With an energy gap of around 1.47 eV, GaCuO2 (Pna21) is a semiconductor. How wide is the energy gap in strontium tetraborate (SrB4O7)? It's about 10.33 eV. LaNiPO is a metallic conductor, and has no energy gap. BiOIO3 is known to have an energy gap of 3.2 eV.